Ru2UZn20 is a metal ($E_g$ = 0 eV). The conduction band of Zn0.83Cd0.17Se lies approximately 2.49 eV above its valence band. Zn2NCl's bandgap is around 3.21 eV. Ba2La2Zn(WO6)2 is characterized by a bandgap of approximately 3.75 eV. MnZn(GeN2)2 is a semiconductor whose bandgap is around 2.6 eV. LiZnP possesses a bandgap of about 2.04 eV.